Li6PS5I possesses a forbidden gap of 3.91 eV.

CdDy2S4 has a 2.5 eV forbidden gap.

Take the forbidden gap of Na6Si3S8O to be 3.57 eV.

For HgEuSnS4, the forbidden gap is approximately 2.14 eV.

Tantalum trisulfide (TaS3) has a forbidden gap of approximately 0.14 eV.

CuGa0.95In0.05S2 is known to have a forbidden gap of approximately 2.41 eV.

The forbidden gap in manganese disulphide amounts to around 2.0 eV.

For CsInSnS4, the forbidden gap is 2.92 eV.

Hf3Fe(CuS4)2 possesses a forbidden gap of 0.22 eV.

It takes around 0.28 eV to lift an electron across the forbidden gap of Pb0.975Na0.025Se0.5S0.25Te0.25.